Laboratory data

- Pb0.884Cd0.116Te (Fm-3m, rock salt solid solution, 300 K): linear thermal expansion coefficient (measured) 20.7 10⁻⁶/K
- Li2Si2O5 (Ccc2, powder, along a, 298 to 673 K): linear thermal expansion coefficient (measured) 17 10⁻⁶/K
- Al2.01SiO4.43F1.57H0.43 (Pnma, along a, 298 to 1173 K): linear thermal expansion coefficient (measured) 5.5 10⁻⁶/K
- Ti0.911Nb0.089 (Cmcm, orthorhombic alpha'' martensite, along c, 323 to 873 K): linear thermal expansion coefficient (measured) 10.6 10⁻⁶/K
- Ti0.83Nb0.17 (Cmcm, orthorhombic alpha'' martensite, along c, 323 to 588 K): linear thermal expansion coefficient (measured) 5.1 10⁻⁶/K
- Si (Fd-3m, polycrystal, 293 K): linear thermal expansion coefficient (measured) 2.7 10⁻⁶/K
- Eu (Im-3m, 295 K): linear thermal expansion coefficient (measured) 35 10⁻⁶/K
- K (Im-3m, 298 K): linear thermal expansion coefficient (measured) 83.3 10⁻⁶/K
- Ca3(PO4)2 (R-3m, 298 to 923 K): linear thermal expansion coefficient (measured) 12.2 10⁻⁶/K
- TiB2 (P6/mmm, polycrystal, along c, 298 to 1023 K): linear thermal expansion coefficient (measured) 8.65 10⁻⁶/K
- GaP (F-43m, 295 K): linear thermal expansion coefficient (measured) 4.65 10⁻⁶/K
- Gd3GaO6 (Cmc21, polycrystal, 298 to 1273 K): linear thermal expansion coefficient (measured) 9.76 10⁻⁶/K